Some typical values of the band gap are 0 eV for Lu(FeGe)₂, 3.68 eV for Lu0.5Er0.5VO4, 0 eV for LuRu₂, 3.85 eV for Mg₃(VO₄)₂, 3.41 eV for Pb₃MgNb₂O₉, 7.0 eV for Ca₂MgSi₂O₇, 2.96 eV for MgGa₂Se₄ (I-4), 4.05 eV for Mg(SbO₃)₂, 0.71 eV for Mg2Ge0.8Si0.2 and 0 eV for Mg₂In.